Measured properties

MgO (Fm-3m): Photoelastic coefficient p11: change of the inverse optical (electronic) permittivity along a cube axis per unit normal strain along that same axis, other strains zero, tension positive. Negative means tension raises the permittivity along the strain by measurement -> value -0.259 1
Mg (P63/mmc, powder, 300 K): Pressure derivative K' of the bulk modulus in a Birch-Murnaghan fit to the volume of hcp Mg against pressure at 300 K, up to the bcc transition (K0 = 32.5 GPa, V0 fixed at 23.1495 A^3 per atom) by measurement -> value 4.05 1
GaP (F-43m): EPR g factor (magnetic moment in Bohr magnetons per unit of spin) of dilute substitutional Fe in GaP in its neutral 3d5 (Fe3+) configuration by measurement -> value 2.02 1
AlNi (Pm-3m, powder): Pressure derivative of the bulk modulus, B0' = dB/dP at zero pressure, of B2 NiAl, from the equation of state fitted to the cell volume measured up to 25 GPa (positive: the crystal gets harder to compress as pressure rises; B0 = 156 GPa; uncertainty 0.5) by measurement -> value 4 1
Sr2RuO4 (I4/mmm, polycrystal, 296 K): Local distortion at a dilute Cd atom (under 1 ppm) on the Ru site of Sr2RuO4: asymmetry parameter eta of the electric-field gradient at 111Cd at 296 K (0 means axial symmetry, which is reached at 350 K and above) by measurement -> value 0.08 1
Ti (P63/mmc, powder, 295 K): Pressure derivative dB/dP of the bulk modulus of hcp α-Ti at room temperature, from a third-order Birch-Murnaghan fit with B0 = 117 GPa to volumes up to about 14.5 GPa (positive means stiffening under compression) by measurement -> value 3.9 1
ZrSiO4 (I41/amd): Lower of the two effective EPR g values of dilute Cr on a Si site in zircon (the Z centre, inferred to be Cr3+ with a large zero-field splitting) by measurement -> value 1.9991 1
Ag (P63/mmc): Axial ratio c/a (uncertainty 0.02; ideal close packing is 1.633) of the metastable hcp Ag-Si phase, with a = 2.87 Å and c = 4.52 Å, seen as a minority phase in melt-quenched Ag with 10 to 25 at.% Si overall; the hcp phase's own Si content was not determined by measurement -> value 1.57 1